Eg(CdS (wurtzite)) = 2.42 eV.

Cd3PCl3's band gap is 2.7 eV.

The accepted value for the band gap of CdI2 is about 3.5 eV.

The accepted value for the band gap of Cs2CdGe3S8 is approximately 3.38 eV.

Zn0.05Cd0.95S has a band gap of around 2.48 eV.

Another example is Cd0.2995Hg0.7005Te, with a band gap of around 0.23 eV.

CsCdGdSe3 is known to have a band gap of 2.6 eV.

Take the band gap of LaCd3P3 to be 0.73 eV.

CdSnAs2 has a band gap of around 0.26 eV.

The conduction band of CdSe lies approximately 1.74 eV above its valence band.